Experimental results

- Rb2LiGaF6 (Fm-3m, powder): unit cell (experimental) a = 8.208 Å
- Cs2TeCl3Br3 (Fm-3m): unit cell (experimental) a = 10.7 Å
- La0.5Sr0.425Ca0.075FeO3 (R-3c): unit cell (experimental) a = 5.5 Å, c = 13.44 Å
- V7O13 (P-1): unit cell (experimental) a = 5.439 Å